## La(MnGe)2 (I4/mmm, 2 K): Approximate ferromagnetic component (in the (001) plane) of the canted ordered Mn moment at 2 K in LaMn1.5Fe0.5Ge2, with 25% of the Mn replaced by Fe
Measured results
value: 1.1 muB

## CoBr2 (P-3m1): Ordered moment per Co atom in the antiferromagnetic state of CoBr2 (ferromagnetic Co planes alternating in sign along c, moments lying in the plane)
Measured results
value: 2.8 muB

## Cr2TeO6 (P42/mnm, 4.2 K): Ordered magnetic moment per Cr3+ ion in the collinear antiferromagnetic state of Cr2TeO6 at 4.2 K (magnetic cell equal to the chemical cell, spins in the basal plane)
Measured results
value: 2.45 muB

## Cr2F5 (C2/c, powder, 2 K): Magnitude of the ordered moment per Cr3+ ion (site 4a) in antiferromagnetic Cr2F5 at 2 K, lying mostly along a; the smaller of the two refined moments is assigned to Cr3+
Measured results
value: 2.66 muB

## Mn3Sn (P63/mmc, 300 K): Ordered moment per Mn atom in the non-collinear inverse triangular (120°) antiferromagnetic state at 300 K, refined in magnetic space group Cm'cm' (Cmc'm' gives 2.53 muB)
Measured results
value: 2.54 muB

## FeAgO2 (P63/mmc, 1.5 K): Amplitude of the ordered Fe moment along c (the long axis of the ellipse) in the elliptical proper-screw ground state of 2H-AgFeO2 at 1.5 K, which propagates within the triangular Fe planes
Measured results
value: 3.2 muB

## Fe3Pt (Pm-3m): Ordered magnetic moment of one Fe atom in ferromagnetic (all spins parallel) L12-ordered Fe3Pt
Measured results
value: 2.7 muB

## MnAl (P4/mmm, polycrystal, 295 K): Room-temperature saturation moment per two-atom cell (one MnAl) in the ferromagnetic state of L10 MnAl, normalised to the L10 phase fraction; it did not rise towards the stoichiometric composition among samples of 47 to 55 at% Mn
Measured results
value: 1.8 muB

## CaMnO3 (Pnma): Ordered magnetic moment per Mn atom in the G-type antiferromagnetic ground state of CaMnO3 (each Mn antiparallel to its six nearest Mn neighbours)
Measured results
value: 2.665 muB

## La(MnGe)2 (I4/mmm, powder, 28 K): Antiferromagnetic spiral component of the Mn moment in the conical state of LaMn2Ge2 (lying in the ab plane, antiparallel between neighbours of one Mn plane), per Mn atom at 28 K
Measured results
value: 2.68 muB

## CrAgSe2 (R3m, 2 K): Saturation moment per Cr atom (one per formula unit) at 2 K with all spins forced parallel by an in-plane field above 23.7 T
Measured results
value: 2.8 muB

## LaCrO3 (Pnma, powder): Ordered moment per Cr atom in the G-type antiferromagnetic state of LaCrO3 (each Cr antiparallel to its six Cr neighbours), uncertainty 0.2 muB, experimental value quoted from Koehler and Wollan 1957
Measured results
value: 2.8 muB

## Fe3Si (Fm-3m): Ordered moment of a Mn atom on the B site (8 Fe neighbours) of Fe3-xMnxSi with x = 0.55, close to 0 K, parallel to the Fe moments
Measured results
value: 2.2 muB

## Ba(MnGe)2 (I4/mmm, powder, 2 K): Ordered magnetic moment per Mn atom at 2 K in the collinear G-type antiferromagnetic state of BaMn2Ge2 (neighbouring Mn spins antiparallel within each (001) plane and between adjacent planes, moments along c)
Measured results
value: 3.66 muB

## MnAsRh (P-62m, 200 K): Ordered moment per Mn atom, lying in the basal plane, at 200 K in the collinear antiferromagnet AF II (ferromagnetic (001) Mn planes stacked antiparallel, period 2c; Néel temperature 238 K)
Measured results
value: 2.1 muB

## YVO3 (Pnma, 85 K): Component along a (Pbnm axes, C-type antiferromagnetic) of the ordered V moment in the monoclinic P21/c (P21/b) phase at 85 K; the other components are 0.89 muB along b and 0.30 muB along c, against a total of 1.72 muB in the Pnma phase at 10 K
Measured results
value: 0.49 muB

## LaCrO3 (Pnma, powder): Ordered moment per Cr atom in the G-type antiferromagnetic state of LaCrO3 (each Cr antiparallel to its six Cr neighbours), experimental value quoted from Sakai et al. 1996
Measured results
value: 2.49 muB

## MnTe (P63/mmc, powder, 250 K): Ordered Mn moment of MnTe at 250 K under 0.3 GPa hydrostatic pressure: 3.26 +/- 0.08 muB, up from 3.12 muB at ambient pressure and 250 K (thermally reduced, not the saturation value)
Measured results
value: 3.26 muB

## LaMnO3 (R-3c, powder): Ordered moment per Mn atom in the low-temperature ferromagnetic (spins parallel) state of fully oxidised rhombohedral La0.96MnO3.05, mean Mn valence about 3.2
Measured results
value: 3.9 muB

## Mn3Sn (P63/mmc, 5 K): Smallest ordered moment per Mn atom in the incommensurate amplitude-modulated conical antiferromagnetic state at 5 K, where the moments range from 2.32 to 3.45 muB
Measured results
value: 2.32 muB

## MnSn2 (I4/mcm): Average ordered sublattice moment per Mn atom (approximate) in antiferromagnetic MnSn2
Measured results
value: 2.3 muB

## Sr2Cr3(AsO)2 (I4/mmm, powder, 4 K): Ordered moment per Cr in the CrO2 planes (2a site) at 4 K; checkerboard (K2NiF4-type) antiferromagnetic order within each plane, moments along c
Measured results
value: 3.1 muB

## Fe2O3 (R-3c, powder): Ordered magnetic moment per Fe atom in hematite containing Fe vacancies charge-compensated by hydrogen as hydroxyl (hydrohematite), refined from neutron powder diffraction. It is higher than the 3.968(163) muB refined for stoichiometric hematite in the same study, a rise the authors attribute to the Fe deficiency. The value is the moment itself, not the change; vacancy content and temperature are not stated
Measured results
value: 4.71 muB

## FeSe (Cmme): Approximate ordered moment per Fe atom in the pressure-induced antiferromagnetic state at 2.5 and 4.0 GPa, from saturated 57Fe hyperfine fields of about 2.5 and 3.0 T
Measured results
value: 0.2 muB

## MnGaPt (P63/mmc, film, 2 K): Antiferromagnetic (basal-plane) component of the ordered moment per Mn atom, alternating in sign from one Mn plane to the next, at 2 K in the canted state (spins 20 degrees from c)
Measured results
value: 1.5 muB

## Co3(SnS)2 (R-3m): Magnitude of the effective magnetic moment of the primary bound state at a single sulfur vacancy on the S-terminated (0001) surface, from its Zeeman shift (75 micro-eV per tesla to higher energy for either sign of a field along c, up to 6 T). The moment is antiparallel to the field and mainly orbital; it is not the change in the crystal's total moment
Measured results
value: 1.35 muB

## Al(FeB)2 (Cmmm, 5 K): Saturation moment at 5 K per transition-metal atom (Fe/Mn average) with Mn on 21% of the Fe sites; 1.22 muB without Mn
Measured results
value: 0.93 muB

## CrPS4 (C2/m, powder, 2 K): Locally ordered moment per Cr atom at 2 K in the A-type antiferromagnetic state (ferromagnetic (001) layers alternating in sign along c, moments 12 degrees from c)
Measured results
value: 2.7 muB

## Co23B6 (Fm-3m, powder, 6 K): Mean ordered moment at 6 K on the 4a site (centre of the 12-atom Co cuboctahedron, occupied 51% by Mn and 49% by Co) in Mn-substituted Co23B6, nominal Mn3Co20B6; negative means antiparallel to the net magnetisation
Measured results
value: -0.48 muB

## Mn5Si3 (P63/mcm, powder, 20 K): Magnitude of the ordered moment at 20 K (uncertainty 0.5 muB) on the two thirds of 6g sites that order (site average, about 84% Mn and 16% Fe) in antiferromagnetic Mn3Fe2Si3, with 40% of Mn replaced by Fe
Measured results
value: 1 muB

## Zr(MnGe)6 (P6/mmm, powder, 2 K): Total ordered moment per Mn atom at 2 K in the double-cone antiferromagnetic state (ferromagnetic (001) Mn planes stacked + - - +, moments about 6° from c)
Measured results
value: 2.15 muB

## Cs(MnP)2 (I4/mmm, powder, 3.5 K): Ordered moment per Mn atom at 3.5 K in the C-type antiferromagnetic state of CsMn2P2 (nearest Mn neighbours in a plane antiparallel, adjacent Mn planes parallel, moments along c)
Measured results
value: 2.94 muB